Table 5. Bandgap of some solids
Material	Eg (eV)
PbSnF4	3.5
PbI2	2.32
SrPbO3	1.76
PbS0.5Se0.5	0.33
Tl4PbI6	2.35
CuLaPbS3	1.5